Nb5Ge3 is a metal (Eg = 0 eV).

Strontium niobium oxynitride (SrNbO2N) possesses a band gap of about 1.8 eV.

Niobium monoarsenide is a metal (Eg = 0 eV).

Nb5Sb4 has a band gap of 0 eV. It is a metal.

MnNb3S6 is a metallic conductor, and has no band gap.

What is the band gap of Nb3Pt? It has none, as it is a metal.

For Nb3S4, the band gap is zero.

It takes approximately 3.77 eV to lift an electron across the band gap of barium metaniobate.

The conduction band of niobium(V) bromide lies about 2.0 eV above its valence band.

How wide is the band gap in NbCu3Se4? It's 2.14 eV.